Table 7. Band gap of some solids
Material	Eg (eV)
La4Re6O19	0
ZnLa2Se4	1.86
La4Sb3	0
La3Pd4Ge4	0
LaPt	0
LaRh2	0
La2TeO6	4.3
La4InSbS9	2.07
LaS1.86Se0.14	2.5
La3Rh4Sn13	0